Ba₄SiSb₂Se₁₁ and zinc antimonate (ZnSb₂O₆) have energy gaps of 1.43 and 3.38 eV, respectively.